How wide is the band gap in La0.92Bi1.08S3? It's 0.98 eV. Sr3.00N0.97O0.050Bi1.060 possesses a band gap of around 0.89 eV.